Experimental results

## AlPt (P213, 1613 K): Cubic lattice constant of the high-temperature CsCl-type (beta) phase of PtAl, Pt-rich at 53 at.% Pt and measured at 1340 °C; the P213 (FeSi-type) phase at 50 at.% Pt has a = 0.49 nm at 25 °C (both given to two figures)
Lab-measured results
value: 0.31 nm

## YVO4 (I41/amd): Approximate wavelength of the Cr5+ internal d-d absorption band 2A1 -> 2B2, which lies within the band gap, in YVO4 doped with 1.0-1.5 at.% Cr (co-doped with 3 at.% Yb)
Lab-measured results
value: 1100 nm

## Sr2MgWO6 (I4/m, powder, 5 K): Peak wavelength at 5 K of the extra, red-shifted luminescence band that the authors tentatively assign to defect WO6 octahedra made by Mg/W site exchange (disorder estimated at under about 2%, unseen by X-rays). The regular WO6 octahedra of the rock-salt-ordered lattice emit at 404 nm in the same sample. It is an emission maximum, not a band gap
Lab-measured results
value: 520 nm

## TiAl (P4/mmm, polycrystal, 295 K): Lattice parameter a of the four-atom face-centred L10 cell (√2 times the primitive a) of γ-TiAl holding 1.2 at% W and 52.4 at% Al; an absolute value, not a change
Lab-measured results
value: 0.3997 nm

## Mo (Im-3m, film): In-plane lattice parameter a of the tetragonally distorted Mo layers in one single-crystal Mo/V(001) superlattice, with about 1/3 of the coherency strain relaxed (absolute value; layer thicknesses not stated in the abstract read)
Lab-measured results
value: 0.309 nm

## TiAl (P4/mmm): Basal edge a of the four-atom face-centred L1_0 cell (sqrt(2) times the primitive a) of TiAl with 13.6 at.% Zr and 47.9 at.% Al; Zr-free TiAl has 0.4000 nm
Lab-measured results
value: 0.40916 nm

## Al2O3 (R-3c, powder, 295 K): Wavelength of the main red emission band of Mn4+ on the Al site of corundum at room temperature, from the dopant's 2E excited level to its 4A2 ground level (at most 0.05% Mn in the growth medium)
Lab-measured results
value: 678 nm

## LiNbO3 (R3c): Wavelength of the lower-energy of two absorption peaks inside the band gap of Ru-doped congruent LiNbO3 (up to about 0.2 mol% Ru; approximate position)
Lab-measured results
value: 530 nm

## TiPd (Pm-3m, polycrystal, 823 K): Lattice constant c (the long axis) of the orthorhombic B19 (Pmma) martensite of TiPd at 823 K, just below its reverse transformation to the CsCl-type phase; this axis comes from a <101> face diagonal of the cubic cell (cubic a = 0.318 nm at 873 K)
Lab-measured results
value: 0.481 nm

## LiNbO3 (R3c): Wavelength of the absorption peak that Bi doping adds just below the absorption edge of LiNbO3 (approximate; lattice site of Bi not measured)
Lab-measured results
value: 350 nm

## TiAl (P4/mmm): Basal edge a of the four-atom face-centred L1_0 cell (sqrt(2) times the primitive a) of TiAl with 14.0 at.% Zr and 47.1 at.% Al; Zr-free TiAl has 0.4000 nm
Lab-measured results
value: 0.40908 nm

## LiNbO3 (R3c): Wavelength of the higher-energy of two absorption peaks inside the band gap of Ru-doped congruent LiNbO3 (up to about 0.2 mol% Ru; approximate position)
Lab-measured results
value: 370 nm